composition & method & unit cell \\
\hline
Mg0.5Co0.5FeBO4 (Pnma, orthorhombic warwickite, 296 K) & experiment & c = 3.119 Å \\
HoZn2 (Imma) & experiment & a = 4.47 Å, b = 7.048 Å, c = 7.611 Å, 19.98 Å³ per atom \\
Cs2SbCl6 (I41/amd, powder) & experiment & a = 10.465 Å, c = 21.009 Å \\
La3FeGaS7 (P63, powder) & experiment & a = 10.197 Å \\
CaTiSiO5 (P21/c, 298 K) & experiment & 11.55 Å³ per atom \\
CdH4CSeN (Pbca) & experiment & a = 6.795 Å, b = 16.721 Å, c = 7.095 Å, 12.60 Å³ per atom \\
Li2Ti6O13 (C2/m) & experiment & 12.32 Å³ per atom \\
CoCl2 (R-3m) & experiment & a = 3.553 Å, c = 17.359 Å, 21.09 Å³ per atom \\
C7H6CuN5 (P21, 298 K) & experiment & 10.66 Å³ per atom \\
ScNiSn (P-62m) & experiment & a = 7.202 Å, c = 3.533 Å \\
MgCl2 (R-3m) & experiment & c = 17.666 Å \\
Cr1.934Mn0.066GaC (P63/mmc, 295 K) & experiment & a = 2.898 Å, c = 12.613 Å \\